Going from KAg3Se2 to RbZnAgS2, the bandgap rises from 1.0 eV to 2.05 eV.